For KCa2Fe4As4F2, the band gap is zero. For La4As3, the band gap is zero. Titanium arsenide is metallic, so its band gap is 0 eV. The band gap in K7NbAs4 amounts to 1.8 eV.